Measured properties

compound, source, unit cell
"Sr2GeN2 (Cmce, 173 K)", measured, "a = 5.441 Å, b = 11.377 Å, c = 12.229 Å"
MgZn3O4 (P63mc), measured, c = 5.186 Å
"La2MnCoO6 (R-3c, 293 K)", measured, a = 5.502 Å
CaSi2NiO6 (C2/c), measured, 10.88 Å³ per atom
Cr2N (P-31m), measured, "a = 4.811 Å, c = 4.477 Å, 9.97 Å³ per atom"
Zr0.034Mo0.816B2 (P6/mmm), measured, a = 3.064 Å
"C5H3Br2Cl2HgN (P21/c, 293 K)", measured, "a = 4.053 Å, b = 17.987 Å, c = 13.77 Å"
"SrEr2O4 (Pnma, powder, orthorhombic Pnam, Pnam setting, 298 K)", measured, "a = 10.039 Å, b = 11.867 Å, c = 3.39 Å"
SrAu1.1In2.9 (I4/mmm), measured, "a = 4.584 Å, c = 12.373 Å"
"BaLiBi (P63/mmc, 200 K)", measured, a = 4.992 Å
"YPtBi (F-43m, half-Heusler (MgAgAs type))", measured, a = 6.64 Å
ThNi (Pnma), measured, "a = 14.15 Å, b = 4.31 Å, c = 5.73 Å, 21.84 Å³ per atom"
IrPt (Fm-3m), measured, a = 3.877 Å
C3H5O5N3 (P41), measured, "a = 10.646 Å, c = 5.752 Å, 10.19 Å³ per atom"
VP2O7 (C2/c), measured, 12.21 Å³ per atom
C3H2O (P-1), measured, 9.79 Å³ per atom
Rb2HBrO (P21/m), measured, "a = 6.918 Å, b = 4.483 Å, c = 8.85 Å"
CdI2 (P3m1), measured, "a = 4.24 Å, c = 82.02 Å, 35.47 Å³ per atom"
UB2Os3 (P6/mmm), measured, "a = 5.523 Å, c = 2.976 Å, 13.10 Å³ per atom"
"Cr2Se3 (R-3, rhombohedral, NiAs-derived, hexagonal setting)", measured, c = 17.38 Å
ZrSiTe (P4/nmm), measured, "a = 3.7 Å, c = 9.51 Å"
"C7H5ClNO (P-1, 296 K)", measured, 10.95 Å³ per atom
"Tb9Sb5O5 (P4/n, 296 K)", measured, "a = 9.862 Å, c = 8.838 Å, 22.62 Å³ per atom"
Ti3Al (P63/mmc), measured, "a = 5.765 Å, c = 4.625 Å"
CsZnScF6 (Fd-3m), measured, a = 10.58 Å
CoS2 (Pa-3), measured, "a = 5.64 Å, 14.95 Å³ per atom"
Cs2TlAgCl6 (Fm-3m), measured, a = 10.55 Å
Rb2NaRhF6 (Fm-3m), measured, "a = 8.492 Å, 15.31 Å³ per atom"
Nd2Ti2O7 (P21), measured, 12.25 Å³ per atom
"Gd26Ru8In9 (P4/mbm, polycrystal)", measured, a = 11.902 Å
"HfB2 (P6/mmm, powder)", measured, c = 3.471 Å
LaCd (Pm-3m), measured, "a = 3.91 Å, 29.89 Å³ per atom"